What is the band gap of CuCo2S4? It has none, as it is a metal.

C18H14N2O2S2's band gap is 2.46 eV.

The conduction band of Li6PS5Cl lies 3.88 eV above its valence band.

Another example is ZrSnS3, with a band gap of 1.16 eV.

CuSbPbS1.5Se1.5 is a semiconductor whose band gap is about 1.06 eV.

How wide is the band gap in Cu2S (chalcocite)? It's 1.2 eV.